| Crystal | Gap (eV) |
|---|---|
| Na₈Sn₂(Ge₂S₆)₂ | 2.06 |
| Ni₃Sn₄ | 0 |
| U₂SnRh₂ | 0 |
| Ag₂BaSnS₄ | 1.88 |
| Li₄SnS₄ | 3.54 |
| La₂SnSe₅ | 1.65 |